Hg₂GeSe₄'s gap is around 1.17 eV. Consider BaBiSe₃, which has a gap of about 0.9 eV. Take the gap of Cu₂OSeO₃ to be about 2.5 eV. DyMo₆Se₈ has no gap: it is a metal.